Cobalt tantalate (CoTa₂O₆) has a band gap of 3.22 eV. Consider CCOC, which has a band gap of about 2.04 eV. With a band gap of approximately 5.27 eV, Ge(SeO₃)₂ is an insulator. What is the band gap of erbium manganite (ErMnO₃)? It is about 1.6 eV. The band gap in BiB₂O₄(OH) amounts to 4.28 eV. Another example is plumbic oxide, with a band gap of 1.7 eV. Ti0.95Sb0.05O2 is characterized by a band gap of around 3.1 eV. Another example is Cs₂LiVO₄, with a band gap of around 3.7 eV. Take the band gap of manganese(II) chromite to be about 2.5 eV. For CaFeOS, $E_g$ = 1.43 eV.